Mo₆Se₈ is a metal, with no band gap. Ga0.997B0.003Se is known to have a band gap of 1.96 eV.